Cd0.9Be0.1Te is known to have a gap of about 1.72 eV. K6CdTe4 is a semiconductor. Its gap is 2.51 eV. The gap is 2.21 eV in Cd4P2Cl3, against 1.98 eV in Ca2CdP2. CdSc2S4 has a 2.3 eV gap. How wide is the gap in Pb0.9Cd0.1I2? It's 2.4 eV.